What is the band gap of Cu₉Al₄? It has none, as it is a metal. For Ba3In2O5Cu2S1.5Se0.5, E_g = 1.65 eV. E_g(NaZrCuSe₃) = 1.0 eV. Cu₂V₂O₇ possesses a band gap of about 2.2 eV. LiCu₃TiSe₄ exhibits a band gap of 1.86 eV. CuCd₂InSe₄ is a semiconductor with a band gap of 1.05 eV.